Experimental results

Au5Sn (R32, polycrystal) | experimental | nanoindentation hardness 2.5 GPa
NbN (Fm-3m, film) | experimental | nanoindentation hardness 25 GPa